Eg(CdTm2S4) = 2.4 eV. Another example is CdSnAs2, with an energy gap of about 0.26 eV. Cd0.277Hg0.723Te and CdSe0.4Te0.6 have energy gaps of 0.2 and 1.4 eV, respectively.